CeRhSn (P-62m) by measurement -> unit cell a = 7.448 Å, c = 4.08 Å
Fe1.04Co0.96 (Im-3m, 295 K) by measurement -> unit cell a = 2.846 Å
Ba3Lu3.997Bi0.003O9 (R3) by measurement -> unit cell a = 5.99 Å, c = 24.786 Å
AlTaO4 (P42/mnm) by measurement -> unit cell a = 4.606 Å
SiS2 (Ibam) by measurement -> unit cell a = 5.6 Å, b = 9.55 Å, c = 5.53 Å, 24.65 Å³ per atom
Ni2SbTe2 (P63/mmc) by measurement -> unit cell a = 3.909 Å, c = 15.682 Å
YFe6Sn6 (Cmcm) by measurement -> unit cell a = 8.889 Å, b = 74.4 Å, c = 5.394 Å, 17.15 Å³ per atom
Pb4Fe3O8Br (P4/mmm, powder, 295 K) by measurement -> unit cell a = 3.924 Å, c = 15.569 Å
Ge0.95Sn0.05Te (R3m) by measurement -> unit cell c = 10.691 Å
Cu3Au (Fm-3m) by measurement -> unit cell a = 3.753 Å
W0.76Mo0.24C (P-6m2) by measurement -> unit cell c = 2.83 Å
PuPt5 (P6/mmm) by measurement -> unit cell a = 5.26 Å, c = 4.39 Å
Y1.888Yb0.112O3 (Ia-3) by measurement -> unit cell a = 10.59 Å
Ca2MnReO6 (P21/c, powder, monoclinic double perovskite, 300 K) by measurement -> unit cell a = 5.434 Å, b = 5.628 Å, c = 7.761 Å
Nb0.34Ti0.66 (Im-3m) by measurement -> unit cell a = 3.287 Å
C20H14N2O2 (P-1, 293 K) by measurement -> unit cell a = 7.473 Å, b = 8.323 Å, c = 13.124 Å